| Material | Bandgap (eV) |
|---|---|
| cuprous thiocyanate | 3.5 |
| lanthanum tantalum oxynitride | 2.0 |
| BaSiN₂ | 4.1 |
| LaZrO₂N | 2.8 |
| thorium nitride chloride | 3.79 |
| BeGeN₂ | 4.9 |
| zinc germanium dinitride | 3.3 |
| sodium nitrite (NaNO₂) | 3.14 |
| C₈H₆Cl₂N₂ | 3.8 |
| lutetium nitride (LuN) | 1.6 |